Experimental results

As measured, Mo0.91Sb0.09S2 (P63/mmc, nanostructure, 1 layer, photoluminescence) is found to have an optical gap of 1.8 eV. As measured, Cd0.6Ni0.4O (Fm-3m, film, optical transmittance) is found to have an optical gap of 2.69 eV. Rb2CuCl2Br2 (Cmce, powder, called the band gap by the source) was studied experimentally, and its optical gap equals 1.88 eV. Cs3Sb2Cl9 (Pnma, orthorhombic beta phase, UV-vis absorption) was studied experimentally, and its optical gap equals 2.86 eV. Cs3Cd2Cl7 (I4/mmm, nanostructure, Ruddlesden-Popper n=2, diffuse reflectance UV-vis) was studied experimentally, and its optical gap equals 4.7 eV. As measured, SnS0.4Se1.6 (P-3m1, piezoreflectance, 300 K) is found to have an optical gap of 1.41 eV. As measured, Lu3Ga5O12 (Ia-3d, absorption onset, 295 K) is found to have an optical gap of 5.53 eV. As measured, PbWO4 (I41/a, exciton peak from polarized reflectivity) is found to have an optical gap of 4.3 eV.